CdSiP2 has a band gap of approximately 2.2 eV. For GeP, $E_g$ = 0.9 eV. Another example is Sn3PO4F3, with a band gap of approximately 4.31 eV. Pb2P2S6 is known to have a band gap of about 2.57 eV.